ZnSb
Band gap: 0.56 eV

Ag3SbS3
Band gap: 1.8 eV

LaSbSe2O
Band gap: 1.0 eV

LaCuSb2
Band gap: 0 eV

RuSb
Band gap: 0 eV

Ti0.95Sb0.05O2
Band gap: 3.1 eV

CrSb2
Band gap: 0.16 eV

LaVSb3
Band gap: 0 eV

ZnSnSb2
Band gap: 0.4 eV

KV3Sb5
Band gap: 0 eV